Values from experiment

In the laboratory, Ta2C (P-3m1, 293 K) shows a unit cell of a = 3.11 Å, c = 4.95 Å, 13.8 Å³ per atom.
In the laboratory, Ho5Rh2In4 (Pbam, powder, 295 K) shows a unit cell of a = 18.02 Å, b = 7.94 Å, c = 3.58 Å.
According to lab measurements, BaFe2As1.26P0.74 (I4/mmm, 10 K) has a unit cell of c = 12.72 Å.
In the laboratory, CaTiN2 (Pmmn, 293 K) shows a unit cell of b = 3.94 Å.
According to lab measurements, H10C5S2N2 (C2/c, 120 K) has a unit cell of 9.1 Å³ per atom.
In the laboratory, ZnSiAs2 (I-42d) shows a unit cell of a = 5.61 Å, c = 10.88 Å.
According to lab measurements, Fe2Ge3 (P-4c2) has a unit cell of a = 5.58 Å, c = 8.94 Å.
In the laboratory, Co(SiP)3 (P21) shows a unit cell of a = 5.9 Å, b = 5.7 Å, c = 12.74 Å.
According to lab measurements, H5C5INCl (P-1, 295 K) has a unit cell of 14.4 Å³ per atom.
According to lab measurements, Ho11Ni4In9 (Cmmm, powder, 300 K) has a unit cell of a = 14.29 Å, b = 21.48 Å, c = 3.6 Å.
In the laboratory, Li0.12CoO2 (R-3m) shows a unit cell of a = 2.82 Å, c = 27.13 Å.
In the laboratory, Pb3CO5 (Pnma) shows a unit cell of a = 22.19 Å, b = 9.11 Å, c = 5.74 Å, 16.1 Å³ per atom.
According to lab measurements, Mg0.3Ni0.7Fe2O4 (Fd-3m, 300 K) has a unit cell of a = 8.33 Å.
In the laboratory, ErSeF (Pnma) shows a unit cell of a = 9.9 Å, b = 4.09 Å, c = 18.7 Å, 21.1 Å³ per atom.
According to lab measurements, NaNO3 (R-3c) has a unit cell of a = 5.08 Å, c = 17.07 Å, 12.7 Å³ per atom.
In the laboratory, Ag3O (P-31m) shows a unit cell of a = 5.32 Å, c = 4.95 Å, 15.2 Å³ per atom.